Sr3.00N0.97O0.050Bi1.060's band gap is approximately 0.89 eV. Lu0.5Ho0.5VO4 has a band gap of 3.68 eV. Sodium beta-alumina (NaAl₁₁O₁₇) exhibits a band gap of 6.0 eV. What is the band gap of cadmium osmate (Cd₂Os₂O₇)? It is 0.08 eV. Consider strontium monoxide (SrO), which has a band gap of about 5.8 eV. With a band gap of 1.6 eV, erbium manganite is a semiconductor.